By experiment, one obtains for Ru2YZn20 (Fd-3m, at a low temperature, by heat capacity, on a single crystal) a Sommerfeld coefficient of 34 mJ/(mol K²).